Laboratory data

composition & method & value [1e-6 1/bar] \\
\hline
Tl (P63/mmc, film): Relative pressure shift d(ln omega)/dP of the longitudinal phonon peak of Tl at 9.5 meV, under hydrostatic pressure up to 9 kbar at liquid-helium temperature; positive means the phonon stiffens on compression & experiment & 5.45 \\